CeNiGe2 is a metallic conductor, and has no band gap.

What is the band gap of UNi2Ge2? It has none, as it is a metal.

NiZr2 is a metal, with no band gap.

The band gap of nickel (Ni) is 0 eV, as it is metallic.